K2Hg3Ge2S8 has a forbidden gap of approximately 2.7 eV. CoGeTe and Cu2GeS1.2Se1.8 have forbidden gaps of 0.6 and 1.26 eV, respectively. Hg2GeTe4 possesses a forbidden gap of about 0.4 eV. Take the forbidden gap of SrCdGeS4 to be around 2.6 eV. For Ca6SiGeO2, the forbidden gap is approximately 0.84 eV.